| Crystal | Band gap (eV) |
|---|---|
| LaNi2Cu3 | 0 |
| Ge5Ir3La2 | 0 |
| La7Ni3 | 0 |
| lanthanum monosulphide | 0 |
| La3Sb4Au3 | 0.15 |
| LaZnPO | 1.5 |
| LaBS3 | 3.18 |
| Ge5La | 0 |
| LaZn11 | 0 |
| LaY | 0 |